Gap
- Li₂GeTeO₆: 4.65 eV
- lutetium lithium fluoride: 11.0 eV
- lithium aluminum nitride: 4.4 eV
- Li0.016Ni0.984O: 3.85 eV
- CaLiAu: 0 eV
- Li₂Ga₂GeS₆: 3.51 eV